Experimental results

Researchers measured Er2CoSi2 (C2/m) and found that its unit cell is a = 10.285 Å, b = 4.114 Å, c = 9.884 Å. Researchers measured C18H15BrF3NO (P1, 233 K) and found that its unit cell is 10.73 Å³ per atom.